For Re3Si5Y2, the band gap is zero. The band gap of SrCdSiS4 is approximately 3.61 eV. The accepted value for the band gap of Mg2Ge0.8Si0.2 is about 0.71 eV. Cd4SiS6 is characterized by a band gap of 2.75 eV.